| Material | Band gap (eV) |
|---|---|
| Gd2Ti2S2O5 | 1.88 |
| Ti0.95Zr0.05O2 | 2.81 |
| BaIrO3 | 0.15 |
| Eu2MnGe2S6O | 2.34 |